Measured properties

BaPr2Mn3O9 (Pnma, 295 K) was studied experimentally, and its unit cell equals b = 7.772 Å.

As measured, Nd2Ti2O7 (P21, ceramic, monoclinic layered perovskite) is found to have a unit cell of a = 7.675 Å, b = 5.466 Å, c = 13.005 Å.

As measured, H10C6SO2 (Pnma, 291 K) is found to have a unit cell of a = 12.463 Å, b = 7.746 Å, c = 7.621 Å, 9.68 Å³ per atom.

NiTe2O5 (Pnma) was studied experimentally, and its unit cell equals a = 8.868 Å, b = 12.126 Å, c = 8.452 Å, 14.20 Å³ per atom.

As measured, EuAu3In3 (Pmmn) is found to have a unit cell of c = 9.073 Å.

CuZnH3ClO3 (P21/m) was studied experimentally, and its unit cell equals a = 5.688 Å, b = 6.391 Å, c = 5.525 Å.

As measured, Li2SnS3 (C2/c) is found to have a unit cell of a = 6.396 Å, b = 11.089 Å, c = 12.416 Å.

As measured, LaCu0.5Ni0.5O2.89 (R-3c, 295 K) is found to have a unit cell of a = 5.473 Å, c = 13.217 Å.

Cs2KMnC6N6 (P21/c, 85 K) was studied experimentally, and its unit cell equals 21.67 Å³ per atom.

As measured, C18H14CuN8 (P-1, 293 K) is found to have a unit cell of 11.55 Å³ per atom.

As measured, BaLa2MnS5 (I4/mcm) is found to have a unit cell of a = 7.973 Å, c = 13.818 Å, 24.40 Å³ per atom.

DyNi3Al9 (R32) was studied experimentally, and its unit cell equals a = 7.272 Å, c = 27.344 Å.